Experimental results

[experimental] GaAgS2 (I-42d, 4.2 K): Zero-field splitting (magnitude, ±0.5 GHz) between the ms = ±1 and ms = ±2 spin levels of a dilute Cr2+ ion (spin 2) in AgGaS2 at 4.2 K, the lower of two lines (the other is at 207.6 GHz), for the tetragonal centre that the authors assign to Cr on the Ag site with no charge compensator nearby; crystal grown from a melt with 0.01 Cr per formula unit: value = 206.8 GHz